BaTi₄O₉ (Eg = 3.7 eV) is a wide-gap material.

Consider Ba₂La₂Zn(WO₆)₂, which has a forbidden gap of 3.75 eV.